Take the energy gap of KAg2PS4 to be 2.92 eV. Argentous oxide (Ag2O)'s energy gap is approximately 1.2 eV. The energy gap in CrAg(PS3)2 amounts to 1.32 eV. The energy gap is 3.72 eV in silver(I) selenite, against 3.0 eV in AgI (wurtzite). For AgTlS2, the energy gap is approximately 1.1 eV.